Take the bandgap of lanthanum oxide bromide (LaOBr) to be around 5.35 eV. Erbium orthochromite (ErCrO3)'s bandgap is about 3.28 eV. What is the bandgap of CuYO2? It is around 3.5 eV. The valence and conduction bands of Si3(BiO3)4 are separated by 4.35 eV.